Silver indium telluride (AgInTe₂) (E_g = 0.96 eV) is a semiconductor. The band gap is 1.35 eV in zinc gallium telluride (ZnGa₂Te₄), against 1.16 eV in Cd₃In₂Te₆. KAgTeS₃ is a semiconductor whose band gap is 2.4 eV. AgTe's band gap is 0.73 eV. CoGeTe has a band gap of approximately 0.6 eV. Hg₅In₂Te₈ has a 0.7 eV band gap. Copper indium ditelluride has a band gap of approximately 0.95 eV. Bi₂Te₂S (E_g = 0.22 eV) is a narrow-gap material. Ba₂TeO exhibits a band gap of 2.93 eV.